{"formula": "CoPt3 (Pm-3m, polycrystal, 5 K): Ferromagnetic moment at 5 K and 5 T of Cu3Au-ordered CoPt3 with half of the Co replaced by Cu, per CuCoPt6 unit (8 atoms, one Co atom, i.e. two Co0.5Cu0.5Pt3 formula units)", "source": "experimental", "value [muB per CuCoPt6]": 2.8}